| Crystal | Band gap (eV) |
|---|---|
| CsYbZnS3 | 2.61 |
| CsAu(IO3)4 | 2.6 |
| Cs2SnS14 | 2.44 |
| CsHgYSe3 | 2.54 |
| CsBi4Te6 | 0.1 |
| SrCsFe4As4 | 0 |